lead(II) carbonate (PbCO₃)
Energy gap: 4.4 eV

TaPbS₂
Energy gap: 0 eV

PbSbO₂Br
Energy gap: 2.67 eV

Pb₃Ca
Energy gap: 0 eV

PbBi₄Te₇
Energy gap: 0.2 eV

Pb₁₀Ag₃Sb₁₁S₂₈
Energy gap: 1.39 eV